Polonium has no band gap: it is a metal.

Ce2PdIn8 is a metallic conductor, and has no band gap.

The conduction band of BaPd(IO3)4 lies 1.97 eV above its valence band.

The valence and conduction bands of LaPdBi are separated by about 0.05 eV.

LaPd2Ge2 has a band gap of 0 eV. It is a metal.

P2Pd3S8 is a semiconductor with a band gap of about 2.12 eV.